Reported measurements

composition	value (experimental) [per at.% Ni]
AlRu (Pm-3m): Fractional decrease of the cubic lattice constant of B2 RuAl per at.% Ni replacing Ru: k in a(x)/a0 = 1 - kx for Ru(50-x)Ni(x)Al50, with x in at.% of all atoms (one Ru in 16 is x = 3.125). Positive means the lattice shrinks. Linear fit to lattice constants measured along the RuAl-NiAl section	0.0006949